Some typical values of the band gap are 1.49 eV for GeS0.79Se0.21, 0 eV for UCu2Ge2, 2.1 eV for Tl4GeS4, 5.76 eV for CsGeB3O7, 2.12 eV for CuY3GeS7, 1.94 eV for Cu2ZnSn0.5Ge0.5S4, 2.37 eV for PbGa2GeS6, 1.88 eV for Cu2CdGeS3.2Se0.8, 0.28 eV for Pb0.91Ge0.09Se and 0.6 eV for Cr2Ge2Te6.